With a band gap of around 1.7 eV, SrZn2P2 is a semiconductor.

Li2ZnSiS4's band gap is approximately 3.9 eV.

The band gap of Cd0.37Zn0.63Se is about 2.23 eV.

CaMgZnN2 is known to have a band gap of 2.45 eV.

The valence and conduction bands of ZnAl2S4 are separated by around 3.42 eV.

It takes 2.34 eV to lift an electron across the band gap of Zn0.9Mn0.1Ga2Se4.

LiZnN is a semiconductor with a band gap of around 1.98 eV.

Take the band gap of Zn0.92Cd0.08Se to be about 2.61 eV.

The valence and conduction bands of Ca(ZnSb)2 are separated by 0.26 eV.

Cu2ZnSn0.5Ge0.5S4 has a 1.94 eV band gap.